Consider BeTe, which has a band gap of approximately 2.8 eV. The band gap of Mo6Te6I2 is 0 eV, as it is metallic. Pb0.94Sn0.06Se0.94Te0.06 is a narrow-gap material whose band gap is 0.16 eV. Consider SnSe0.9Te0.1, which has a band gap of approximately 0.76 eV. MnTe's band gap is 1.3 eV. For ZnGa2Te4, $E_g$ = 1.35 eV. Li2HfTeO6's band gap is approximately 3.98 eV. Bi2Te1.6S1.4 is characterized by a band gap of 0.2 eV. How wide is the band gap in PbTe0.6Se0.35S0.05? It's about 0.31 eV. TaTe2 has a band gap of 0 eV. It is a metal.